The bandgap of YbC6 is 0 eV, as it is metallic.

Another example is C14H8S2, with a bandgap of approximately 3.25 eV.

MoWC2 is a metal, with no bandgap.

The valence and conduction bands of C4H8N2O3 are separated by 4.95 eV.

C22H18NPCuI is a semiconductor. Its bandgap is 2.3 eV.

Chrome carbide is a metallic conductor, and has no bandgap.

Holmium nickel borocarbide has no bandgap: it is a metal.

The bandgap of Cu(NCS)2 (1.3 eV) is narrower than that of Na2Ca2(CO3)3 (6.05 eV).

The bandgap of C24H26N2O2S2 is 2.74 eV.